Q: What magnetic order has been measured for Na(FeSb3)4 (Im-3, at 1.8 K, by magnetisation measurements, on a polycrystal)?
A: ferromagnetic.

Q: What magnetic order has been measured for CaFeO2 (P-421m, in a G-type pattern)?
A: antiferromagnetic.

Task: give the experimental result for Ba4CeMn3O12 (R-3m, of the Mn moments, at 4.2 K, by neutron diffraction, on a powder, for Mn).
Answer: magnetic order antiferromagnetic

Q: What magnetic order has been measured for Ta2VO6 (P42/mnm, k = (1/2, 0, 1/2), at low temperature)?
A: antiferromagnetic.

Task: give the experimental result for Eu2IrMgO6 (P21/c, of the Ir moments, by magnetic measurements, on crystals grown from a flux, at low temperature, for Ir).
Answer: magnetic order antiferromagnetic

Q: What magnetic order has been measured for ErTiSi (P4/nmm, of the Er moments, at low temperature, for Er)?
A: antiferromagnetic.

Task: give the experimental result for ZrAlCo2 (Fm-3m).
Answer: magnetic order ferromagnetic

Task: give the experimental result for CrPt3 (Pm-3m, by magnetic measurements, on an annealed alloy).
Answer: magnetic order ferrimagnetic

Task: give the experimental result for EuCu5 (P6/mmm, at low temperature).
Answer: magnetic order ferromagnetic

Q: What magnetic order has been measured for CrSe (P63/mmc, in a noncollinear, umbrella-like pattern, by neutron diffraction)?
A: antiferromagnetic.

Q: What magnetic order has been measured for Cs2CoBr4 (Pnma, orthorhombic, 0.1 K)?
A: antiferromagnetic.

Task: give the experimental result for Ba2YOsO6 (Fm-3m, powder, cubic ordered double perovskite, 3.5 K).
Answer: magnetic order antiferromagnetic

Q: What magnetic order has been measured for Fe4N (Pm-3m, at 10 K, by magnetometry, on an epitaxial film)?
A: ferromagnetic.

Q: What magnetic order has been measured for V3Sb2 (R-3m, down to 1.8 K, from the magnetic susceptibility, on a polycrystal)?
A: none.

Task: give the experimental result for HoInMg (P-62m, by magnetic susceptibility, at low temperature).
Answer: magnetic order antiferromagnetic

Q: What magnetic order has been measured for Co2NdP2 (I4/mmm, of the Co moments, for Co)?
A: antiferromagnetic.